Table 1. Band-gap energy of some solids
Material	E_g (eV)
Cu2BaSnSeS3	1.8
CaCuO2	1.5
CuY	0
CuBiS2	1.65
NaHfCuSe3	1.3
BiCuSO	1.07